GeSnS3
Forbidden gap: 2.23 eV

GeI2
Forbidden gap: 2.59 eV